Cd4HgTe5 is a semiconductor. Its band gap is about 1.05 eV. How wide is the band gap in Hg3AsSe4I? It's 2.13 eV. The band gap in K2Hg3Ge2S8 amounts to approximately 2.7 eV. In1.6Ga0.4HgSe4 exhibits a band gap of 1.69 eV.